The bandgap is 0.73 eV for AgTe, 2.2 eV for La5Ti2AgS5O7, 2.8 eV for AgNbO3, 1.92 eV for KAgCdS2, 0.08 eV for Ag2SnTe3, 2.4 eV for CsAgTeS3, 2.42 eV for AgAlP2Se6, 1.18 eV for Ba2MnO2Ag1.86Se2, 2.63 eV for AgGaSiSe4 and 3.12 eV for AgIn(WO4)2.